Reported measurements

When EuTiO3 (I4/mcm, powder, tetragonal perovskite, 100 K) is measured, the unit cell is a = 5.512 Å, c = 7.816 Å.
Researchers measured KHg2 (Imma) and found that its unit cell is a = 5.16 Å, b = 8.1 Å, c = 8.77 Å, 30.55 Å³ per atom.
Researchers measured CaPH4O5F (P-1) and found that its unit cell is 10.41 Å³ per atom.
When DyInCo4 (F-43m, powder, 300 K) is measured, the unit cell is a = 7.09 Å.